Measured properties

Q: What cohesive energy has been measured for C (Fd-3m, with the zero-point energy taken out)?
A: 7.55 eV per atom.

Task: give the experimental result for InAs (F-43m, with the zero-point energy taken out).
Answer: cohesive energy 3.08 eV per atom

Q: What cohesive energy has been measured for NaF (Fm-3m, with the zero-point energy taken out)?
A: 3.97 eV per atom.

Q: What cohesive energy has been measured for Ni (Fm-3m, with the zero-point energy taken out)?
A: 4.48 eV per atom.